Laboratory data

Experiment gives NaUO3 (Pnma, 298.15 K) a heat capacity of 108.8 J/(mol K).